Band gap
- GaCuO2 (Pna21): 1.47 eV
- scandium niobate (ScNbO4): 4.8 eV
- calcium gadolinium aluminate (CaGdAlO4): 4.5 eV
- rubidium iodate (RbIO3): 4.0 eV
- Ba3Sc2Ag2Se2O5: 2.58 eV
- LaOBiS2: 1.0 eV